For Cs2SnCl2.57Br3.43, the band gap is 3.51 eV. CsSnBr2Cl is a semiconductor with a band gap of 2.1 eV. How wide is the band gap in BaSn2S5? It's 2.35 eV. CsGaSnS4 is known to have a band gap of 3.02 eV. The accepted value for the band gap of NaSnP is about 0.95 eV. For KSnAs, E_g = 0.65 eV. Zinc tin antimonide (ZnSnSb2) exhibits a band gap of around 0.4 eV. AuSn has no band gap: it is a metal. It takes 0.54 eV to lift an electron across the band gap of SnBi2S4. AgGaSnSe4 is a semiconductor. Its band gap is about 1.7 eV.